PbVO3Cl
Band-gap energy: 2.25 eV

Ca2PbO4
Band-gap energy: 2.94 eV

Pb2As2S5
Band-gap energy: 1.64 eV

La3Pd5Si
Band-gap energy: 0 eV

P2Pd3S8
Band-gap energy: 2.12 eV

Li2Pd3B
Band-gap energy: 0 eV

PdSi
Band-gap energy: 0 eV

Pd1.25Te2
Band-gap energy: 0 eV

Pd4Se
Band-gap energy: 0 eV

Cu3Pd
Band-gap energy: 0 eV